CsHgNCl2O3
Forbidden gap: 3.1 eV

CsPbBr0.9Cl2.1
Forbidden gap: 2.72 eV

NaCl
Forbidden gap: 8.7 eV

CuBiSCl2
Forbidden gap: 1.44 eV

CuAlCl4
Forbidden gap: 4.39 eV

La5As2S9Cl3
Forbidden gap: 2.87 eV

VOCl
Forbidden gap: 2.0 eV

Hg3S2Cl2
Forbidden gap: 2.56 eV

CuCl
Forbidden gap: 3.4 eV

SrCl2
Forbidden gap: 7.5 eV